Values from experiment

composition, source, unit cell
CeZnSi (P6/mmm), lab-measured, c = 4.238 Å
MnNiSb (F-43m), lab-measured, "a = 5.92 Å, 17.29 Å³ per atom"
V3H8N2O8 (P4bm), lab-measured, "a = 8.891 Å, c = 5.582 Å, 10.51 Å³ per atom"
"H20PtC6N2O9 (P-1, 100 K)", lab-measured, 8.39 Å³ per atom
"SrTmCuTe3 (Cmcm, 293 K)", lab-measured, a = 4.32 Å
"ZnCu2GeTe4 (I-42m, powder)", lab-measured, "a = 5.999 Å, c = 11.918 Å"
"BaSn5 (P6/mmm, powder, hexagonal, AlB2-derived variant, 300 K)", lab-measured, "a = 5.368 Å, c = 7.097 Å"
CsSrF3 (Pm-3m), lab-measured, a = 4.75 Å